Table 7. Band gap of some solids
Material	$E_g$ (eV)
CeMg2Cu9	0
Ce2S3	2.0
CaCe2S4	2.15
CeGa2	0
Ce4Sb3	0
Ce4Se3O4	1.69